With a bandgap of approximately 0.93 eV, Cu0.75Ag0.2InTe2 is a semiconductor. Cu₂S (chalcocite) (E_g = 1.2 eV) is a semiconductor.